Tl2GeTe5
Band gap: 0.17 eV

AgInGeSe4
Band gap: 1.58 eV

GeO2 (rutile)
Band gap: 4.68 eV

BaGeOS2
Band gap: 4.43 eV

germanium arsenide
Band gap: 0.8 eV

TlInGe2Se6
Band gap: 2.38 eV

germanium telluride
Band gap: 0.7 eV

cadmium orthogermanate
Band gap: 3.15 eV

Mg2Ge0.6Si0.4
Band gap: 0.75 eV

LiPd2Ge
Band gap: 0 eV